According to lab measurements, HoFe2Ge2 (I4/mmm, along c, 2 K) has a saturation moment per atom of 1.94 μB.
In the laboratory, CoPd3 (Fm-3m) shows a saturation moment per atom of 0.85 μB.
In the laboratory, Co2B (I4/mcm) shows a saturation moment per atom of 0.5222 μB.
In the laboratory, SmIr2 (Fd-3m, polycrystal, 2 K) shows a saturation moment per atom of 0.11 μB.
In the laboratory, ErNi4B (P6/mmm, polycrystal) shows a saturation moment per atom of 1.283 μB.
According to lab measurements, ErCo10Mo2 (I4/mmm, 4.2 K) has a saturation moment per atom of 0 μB.
In the laboratory, NiFeMnGa (F-43m, 5 K) shows a saturation moment per atom of 0.8625 μB.
According to lab measurements, EuZn2Sb2 (P-3m1, trigonal CaAl2Si2-type, 2 K) has a saturation moment per atom of 1.44 μB.